Cs2ZnGe3Se8 has a 2.31 eV bandgap. Cs4PbI6 possesses a bandgap of approximately 3.38 eV. With a bandgap of around 4.4 eV, CsNdTa2O7 is a wide-gap material. Take the bandgap of Cs4HgSe4HO0.5 to be 1.7 eV. CsPbBr0.9Cl2.1 is a semiconductor whose bandgap is 2.72 eV. The bandgap in CsSnBr2.01Cl0.99 amounts to 2.1 eV.